Reported measurements

In the laboratory, VFe1.05Sb (F-43m, 300 K) shows a unit cell of a = 5.83 Å. In the laboratory, La2Zr2O7 (Fd-3m, powder, cubic pyrochlore, 300 K) shows a unit cell of a = 10.8 Å. In the laboratory, H4BrN (P-43m) shows a unit cell of a = 4 Å, 10.7 Å³ per atom. According to lab measurements, BaTiO3 (P4mm, powder) has a unit cell of a = 4 Å, c = 4.04 Å. According to lab measurements, SnSe0.998Cl0.002 (Pnma) has a unit cell of a = 11.56 Å, b = 4.2 Å. In the laboratory, Ce0.86Mn7.14O12 (C2/m, 90 K) shows a unit cell of c = 7.49 Å. According to lab measurements, RbCu2H3(SO5)2 (C2/m) has a unit cell of a = 9.01 Å, b = 6.3 Å, c = 7.8 Å. According to lab measurements, RbIrF6 (R-3, powder) has a unit cell of c = 7.68 Å. In the laboratory, C2H3O (P21, 100 K) shows a unit cell of 9.0 Å³ per atom. In the laboratory, AgBiO3 (R-3) shows a unit cell of a = 5.64 Å, c = 16.12 Å, 14.8 Å³ per atom. In the laboratory, SnWO4 (Pnna) shows a unit cell of a = 5.63 Å, b = 11.65 Å, c = 5 Å, 13.6 Å³ per atom. According to lab measurements, H13C4S2NO6 (P21/c) has a unit cell of 10.0 Å³ per atom. According to lab measurements, BaCuSe2O6 (C2/c) has a unit cell of 16.5 Å³ per atom. In the laboratory, GdInAg2 (Fm-3m) shows a unit cell of a = 6.96 Å, 21.1 Å³ per atom. In the laboratory, Ho11Pd4In9 (Cmmm, powder) shows a unit cell of a = 14.45 Å, b = 21.74 Å, c = 3.63 Å. In the laboratory, C3H9O5N (P212121, 150 K) shows a unit cell of a = 4.86 Å, b = 9.12 Å, c = 13.27 Å, 8.2 Å³ per atom.